Some typical values of the band gap are 4.75 eV for Rb₂Cd(SeO₃)₂ and 1.55 eV for EuCu₂SnSe₄.